MnP4 (C2/c) is known to have a band gap of around 0.28 eV.

Going from CdGeP2 to ZnSiP2, the band gap rises from 1.8 eV to 2.1 eV.

K4GeP4S12 is characterized by a band gap of 3.0 eV.

The band gap of InPS4 is 3.44 eV.

In(PO3)3 has a wider band gap (5.6 eV) than GaAs0.4P0.6 (2.1 eV).

PrFe4P12 is a metallic conductor, and has no band gap.

It takes around 1.74 eV to lift an electron across the band gap of Cd2P3I.

GaP0.2As0.8's band gap is around 1.65 eV.